GaCuO₂ (Pna21)'s bandgap is 1.47 eV. The valence and conduction bands of Al0.2Ga0.8Sb are separated by around 0.94 eV. The bandgap of BaGa₂SiSe₆ is about 2.88 eV. The bandgap in BaGa₂SiS₆ amounts to 3.75 eV. AuGa has a bandgap of 0 eV. It is a metal. Eg(Cu₂Ga₄Te₇) = 1.04 eV.